composition & method & melting point [K] \\
\hline
C20H26N4O4 (P-1) & experiment & 395 \\
Eu2O3 (Im-3m) & experiment & 2600 \\
NbPd3 (Fm-3m) & experiment & 1900 \\
SbCl3 (Pnma) & experiment & 347 \\
HoAu (Pm-3m) & experiment & 1970 \\
K (Im-3m) & experiment & 336 \\
HfTa4C5 (Fm-3m) & experiment & 4180 \\
AgGaSe2 (I-42d, polycrystal) & experiment & 1120 \\
SnSe (Cmcm) & experiment & 1140 \\
CaWO4 (I41/a) & experiment & 1850 \\
Yb (Im-3m) & experiment & 1090 \\
LiI (Fm-3m) & experiment & 742 \\
FeAs (Pnma) & experiment & 1320 \\